Table 1. Band-gap energy of some solids
Material	$E_g$ (eV)
CsMgI₃	4.8
MgSe	4.05
HgMg₂	0
Na₄MgGe₂Se₆	2.53
Mg₂Si	0.78
MgCu₂	0
MgWO₄	4.06
MgTiO₃	3.7
Mg(ScSe₂)₂	2.3
Mg₂NiH₄	1.68